Going from CsHgNCl₂O₃ to PbClF, the band gap rises from 3.1 eV to 5.2 eV. CsSnBrCl₂ has a band gap of around 2.42 eV. It takes about 2.2 eV to lift an electron across the band gap of Sr₃Fe₂Cl₂O₅.